What is the band gap of Cs2KBiCl6? It is around 3.35 eV. BiSCl ($E_g$ = 1.89 eV) is a semiconductor.